GaHf₂
Gap: 0 eV

Cs₂HfCl₆
Gap: 5.6 eV

NdHfO₂N
Gap: 3.4 eV

Hf₃Ge
Gap: 0 eV

Hf₃Fe(CuS₄)₂
Gap: 0.22 eV

HfNCl
Gap: 3.5 eV

HfOs₂
Gap: 0 eV

Li₂HfTeO₆
Gap: 3.98 eV

Hf₃Ge₂
Gap: 0 eV

HfS1.36Se0.64
Gap: 1.66 eV